Laboratory data

Researchers measured H2CN2 (P21/c) and found that its unit cell is 10.49 Å³ per atom.